YTiO3 and strontium yttrium niobate have bandgaps of 1.0 and 3.9 eV, respectively. Ba3Sc0.5In1.5O5Cu2S2 possesses a bandgap of 2.09 eV. The bandgap is 3.1 eV in rubidium metavanadate, against 2.3 eV in copper tungstate (CuWO4). Pb2Nb2Se4O15 is a wide-gap material whose bandgap is about 3.15 eV.